$E_g$(CsAu(IO₃)₄) = 2.6 eV.

$E_g$(Ga₂O₃ (β)) = 4.85 eV.

The band gap in Fe(IO₃)₃ amounts to 2.1 eV.

Sr₂ZnGe₂O₇ is a wide-gap material whose band gap is 4.31 eV.